BaCd2P2
Bandgap: 1.46 eV

BaFe2As2
Bandgap: 0 eV

BaZnSnS4
Bandgap: 3.25 eV

NbBe12
Bandgap: 0 eV

FeBe2
Bandgap: 0 eV

Be3Al2Si6O18
Bandgap: 8.9 eV

Cd0.97Be0.03Te
Bandgap: 1.61 eV

TaBe12
Bandgap: 0 eV

BeGeN2
Bandgap: 4.9 eV

KBe2BO3F2
Bandgap: 8.43 eV